SbNbO4
Band gap: 3.1 eV

SrNb2V2O11
Band gap: 2.01 eV

NiNb2O6
Band gap: 2.2 eV

DyNbO4
Band gap: 4.93 eV

Nb0.875Ti0.125
Band gap: 0 eV

Nb3Pb
Band gap: 0 eV

RbPb2Nb3O10
Band gap: 2.6 eV

Nb3Ga
Band gap: 0 eV

NbP
Band gap: 0 eV

GeNb2
Band gap: 0 eV